Laboratory data

composition	unit cell (measured)
Cs2KTiF6 (Fm-3m)	a = 9.115 Å, 18.93 Å³ per atom
GaSnBO4 (Pnma, powder)	c = 7.912 Å
CuCo0.5Sn1.5S4 (Fd-3m, 97.81% dense, 300 K)	a = 10.313 Å
Na4Zr2Ge3O12 (R-3)	a = 9.429 Å, c = 22.529 Å, 13.77 Å³ per atom
Li3Sb (Fm-3m, powder)	a = 6.594 Å
Rb2PaF7 (C2/c, 100 K)	16.35 Å³ per atom
Na3H2OsO6 (P21/m, 293 K)	11.71 Å³ per atom
GdFeO3 (Pnma, powder)	a = 5.608 Å, b = 7.668 Å, c = 5.349 Å
Lu2AlSi2 (Immm)	a = 4.001 Å, b = 5.662 Å, c = 8.416 Å, 19.07 Å³ per atom
DyCl3 (Cmcm)	a = 3.816 Å, b = 11.815 Å, c = 8.507 Å, 23.97 Å³ per atom
C26H17F2NO4 (P-1, 173 K)	a = 9.309 Å, b = 9.593 Å, c = 12.074 Å
LuCoO3 (Pnma)	a = 5.416 Å, b = 7.294 Å, c = 5.067 Å, 10.01 Å³ per atom
Co (P4132, nanostructure, 295 K)	a = 6.098 Å
K3YbS3O12 (Cc)	14.90 Å³ per atom
KNO2 (P21/c, powder)	a = 4.401 Å, b = 9.597 Å, c = 6.982 Å
Cs2Sn2O3 (Pnma)	a = 13.708 Å, b = 6.098 Å, c = 8.921 Å, 26.63 Å³ per atom
NdSb2Pd (P4/nmm)	a = 4.44 Å, c = 9.703 Å, 23.91 Å³ per atom
Ni3Ge (Pm-3m)	a = 3.572 Å
AgInSe2 (I-42d)	a = 6.09 Å, c = 11.69 Å
Mg2Au (Pnma)	a = 18.328 Å, b = 13.561 Å, c = 8.253 Å, 18.99 Å³ per atom
FeAgSe2O6 (Pna21)	a = 13.975 Å, b = 5.249 Å, c = 7.609 Å, 13.95 Å³ per atom
C7H8S2 (P-1, 293 K)	10.52 Å³ per atom
Fe3S4 (C2/m)	b = 3.42 Å
TlCdF3 (Pm-3m)	a = 4.4 Å
BaTi0.8Sc0.2O2.93 (P63/mmc, 6-layer polytype, 295 K)	a = 5.773 Å, c = 14.157 Å
H7C5SN3O2 (P21/c, 291 K)	10.54 Å³ per atom
TaSe1.65Te0.35 (R3m, 3R polytype, hexagonal setting, 300 K)	a = 3.465 Å, c = 19.6 Å
RbTaCu2Se4 (Ama2)	a = 7.746 Å, b = 19.246 Å, c = 5.722 Å, 26.66 Å³ per atom
YSiNO2 (Cmcm)	a = 12.161 Å, b = 7.021 Å, c = 9.1 Å, 12.95 Å³ per atom
ReHC4O4 (P31)	a = 14.973 Å, c = 6.998 Å, 15.10 Å³ per atom
Bi1.25Sb0.75S3 (Pnma)	a = 11.25 Å, b = 3.92 Å, c = 11.16 Å
Na2Cu5TeS3O19 (P21/m, 293 K)	12.54 Å³ per atom